Going from CdP4 to IrP2, the forbidden gap rises from 1.0 eV to 1.1 eV.

KAg2PS4 is a semiconductor whose forbidden gap is approximately 2.92 eV.

For CoPS, the forbidden gap is 0.4 eV.

The conduction band of LaZn3P3 lies around 0.4 eV above its valence band.

It takes around 1.3 eV to lift an electron across the forbidden gap of FePSe3.

For Rb3AuP2Se8, E_g = 2.22 eV.

For W3P, the forbidden gap is zero.

For BaNi2P2, the forbidden gap is zero.

NaGe3P3 has a forbidden gap of 2.06 eV.